Table 8. Band-gap energy of some solids
Material	$E_g$ (eV)
Ga0.51In0.49P	1.9
In4Se3	0.65
HgIn2Te4	0.86
CsInSn2Se6	1.78
CaPtIn2	0
InAs0.81P0.19	0.56